PrRu₄As₁₂ is metallic, so its gap is 0 eV. Mo₃Ru is a metal, with no gap. The conduction band of RuS1.96 lies 1.38 eV above its valence band. What is the gap of Cr₃Rh? It has none, as it is a metal. For RhTeCl, the gap is approximately 0.7 eV. What is the gap of YRh₄B₄? It has none, as it is a metal. CeBRh₃ is metallic, so its gap is 0 eV. Ce₂Ge₅Rh₃ is a metal ($E_g$ = 0 eV). Rh₄Sc₅Si₁₀ has a gap of 0 eV. It is a metal. For PrRh₂Si₂, the gap is zero.